{"formula": "C10H14O4Pt (P-1, 298.15 K)", "source": "measured", "formation enthalpy [kJ/mol]": -686.9}
{"formula": "Mg0.9Pd1.1 (P4/mmm, 298 K)", "source": "measured", "formation enthalpy [kJ/mol]": -145.4}
{"formula": "VO2 (P21/c, 298 K)", "source": "measured", "formation enthalpy [kJ/mol]": -713.8}
{"formula": "NaMgF3 (Pnma, powder, 298 K)", "source": "measured", "formation enthalpy [kJ/mol]": -1702}
{"formula": "GaP (F-43m, 298 K)", "source": "measured", "formation enthalpy [kJ/mol]": -100}
{"formula": "Na2O (Fm-3m, 298 K)", "source": "measured", "formation enthalpy [kJ/mol]": -418}
{"formula": "YAl3Ni (Pnma)", "source": "measured", "formation enthalpy [kJ/mol]": -299}
{"formula": "NdPt2 (Fd-3m, powder)", "source": "measured", "formation enthalpy [kJ/mol]": -293.8}
{"formula": "MgCu2 (Fd-3m, powder)", "source": "measured", "formation enthalpy [kJ/mol]": -34.79}
{"formula": "Mg1.935Pd1.065 (Fd-3m, Mg2Pd intermetallic)", "source": "measured", "formation enthalpy [kJ/mol]": -162.9}
{"formula": "LaNi4Al (P6/mmm, 298.15 K)", "source": "measured", "formation enthalpy [kJ/mol]": -283.2}
{"formula": "WO3 (P21/c)", "source": "measured", "formation enthalpy [kJ/mol]": -842.9}